formula	value (lab-measured) [La fraction x of the Ce sites]
Ce(BC)2 (P4/mbm): La fraction x in Ce1-xLaxB2C2 at and above which spin-glass transitions are observed (the antiferromagnetic Néel temperature falls linearly with x up to x = 0.20)	0.25